For Zn3Pb3TeV2O14, Eg = 3.68 eV.

ZrV2O7 is known to have a gap of approximately 2.05 eV.

YbV2BiO8 possesses a gap of 2.6 eV.

V3In has no gap: it is a metal.